Measured properties

Ti3Al2NiO (Fd-3m) | lab-measured | unit cell a = 11.38 Å, 13.16 Å³ per atom